Band gap
- SnTe(PbSe)4: 0.14 eV
- K2BaSnS4: 3.09 eV
- PdSn2: 0 eV
- Sn3PO5F: 3.62 eV
- SnPbO3: 2.8 eV
- Sr2WO5: 4.0 eV